C₈Cs has a bandgap of 0 eV. It is a metal. Cesium hexachlorouranate(IV) (Cs₂UCl₆) is characterized by a bandgap of 3.17 eV. Cs₂In₂Cl₆ has a 3.0 eV bandgap. What is the bandgap of Cs2SnI5.28Cl0.72? It is 1.38 eV. Cesium europium bromide (CsEuBr₃) is known to have a bandgap of 2.9 eV. The valence and conduction bands of Cs₂InP₂S₇ are separated by around 3.24 eV.